Laboratory data

Experiment gives LaSi2 (I41/amd, from the heat capacity) a superconducting temperature of 2.3 K.
Experiments find that SrPd2P2 (I4/mmm, by heat capacity, on a single crystal) has a superconducting temperature of 0.7 K.
Experiment gives LaSnRh (P-62m, from the heat capacity, on a single crystal) a superconducting temperature of 1.9 K.